CsDyZnS3 has a band gap of around 3.84 eV.

Pb4SCl6 is a semiconductor whose band gap is around 2.5 eV.